compound, source, saturation moment per atom [μB]
"Pd2MnSb (Fm-3m, powder)", experimental, 1.1
"YbTaO4 (P2/c, powder, M' monoclinic)", experimental, 0.249
"Co1.48Mn1.52Ga (F-43m, 5 K)", experimental, 0.7425
"GdPd3 (Pm-3m, cubic AuCu3 type, 1.8 K)", experimental, 1.75
"Y3Fe5O12 (Ia-3d, garnet, 5.5 K)", experimental, 0.25
"Lu2NiMnO6 (P21/c, 2.5 K)", experimental, 0.52
"GdCo4B (P6/mmm, polycrystal)", experimental, 0.5417
"DyBeSi0.5O3.5 (P-421m, 2 K)", experimental, 0.8667
"EuCu5 (P6/mmm, 2 K)", experimental, 1.167
"Mn0.45Fe0.55NiSi (Pnma, 5 K)", experimental, 0.7095
Fe0.75Pt0.25 (Pm-3m), experimental, 2.15
"Fe2MnGe (P63/mmc, hexagonal DO19, 5 K)", experimental, 1.255
NpOs2 (Fd-3m), experimental, 0.1467
"Ce2(Zn2Ge)3 (P-62m, 2 K)", experimental, 0.1455
"EuSr2Bi2S4F4 (I4/mmm, polycrystal, 5 K)", experimental, 0.1346
"MnPtSi (Pnma, powder, 1.8 K)", experimental, 0.9667
"Co1.96Mn1.03Sn1.01 (Fm-3m, 4.2 K)", experimental, 1.225
"NiFeMnGa (F-43m, 5 K)", experimental, 0.8625
"EuRu2As2 (I4/mmm, polycrystal, 2 K)", experimental, 1.352
"Zn0.16Fe2.84O4 (Fd-3m, nanostructure, inverse spinel, 5 K)", experimental, 0.7086
Mn0.3Al0.7Ni3 (Pm-3m), experimental, 0.355
"Co1.1Mn1.9Ga (F-43m, 5 K)", experimental, 0.585
"AlVCo2 (Pm-3m, 18 nm, 20 K)", experimental, 0.415
Ba2FeReO6 (I4/mmm), experimental, 0.3